Laboratory data

When BaReH9 (P63/mmc, powder) is measured, the highest zone-centre phonon is 1991 cm⁻¹.

When NiCo2O4 (Fd-3m, powder, cubic inverse spinel) is measured, the highest zone-centre phonon is 651 cm⁻¹.

Researchers measured LiV2O5 (Pnma, orthorhombic layered, 300 K) and found that its highest zone-centre phonon is 1006 cm⁻¹.

When Ca0.96Mn0.04WO4 (I41/a, nanostructure) is measured, the highest zone-centre phonon is 905.1 cm⁻¹.

Researchers measured C12H10N3O6V (P21/c) and found that its highest zone-centre phonon is 3336 cm⁻¹.

Researchers measured AsS (P21/c) and found that its highest zone-centre phonon is 376 cm⁻¹.

Researchers measured Rb2SiH6 (Fm-3m, powder) and found that its highest zone-centre phonon is 1742 cm⁻¹.

When WSSe (P3m1, film, 1 layer, 10 K) is measured, the highest zone-centre phonon is 422 cm⁻¹.

When LaCl3 (P63/m) is measured, the highest zone-centre phonon is 217 cm⁻¹.

When K0.98Ca0.02Fe1.00Mn0.02Zn0.01S1.98 (C2/c) is measured, the highest zone-centre phonon is 379 cm⁻¹.

Researchers measured Ga0.9Fe1.1O3 (Pna21, orthorhombic Pc21n, 300 K) and found that its highest zone-centre phonon is 759 cm⁻¹.

When HgIBr (Cmc21) is measured, the highest zone-centre phonon is 226 cm⁻¹.